Reported measurements

As measured, KH2PO4 (I-42d) is found to have a Vickers hardness of 1.4 GPa.
As measured, UPt2 (Cmcm, polycrystal) is found to have a Vickers hardness of 8.9 GPa.
Pu (P21/m, polycrystal, load 0.245 N) was studied experimentally, and its Vickers hardness equals 2.8 GPa.
As2S3 (P21/c, load 0.98 N) was studied experimentally, and its Vickers hardness equals 0.22 GPa.
As measured, Ag2.98Cu0.01Au0.97Se2.03 (I4132, load 0.245 N) is found to have a Vickers hardness of 0.3 GPa.
As measured, Sm2Sn2O7 (Fd-3m, polycrystal) is found to have a Vickers hardness of 12 GPa.
As measured, Ta0.9396Re0.0604 (Im-3m) is found to have a Vickers hardness of 2.7 GPa.
MgSb2(H4O3)6 (P3) was studied experimentally, and its Vickers hardness equals 0.59 GPa.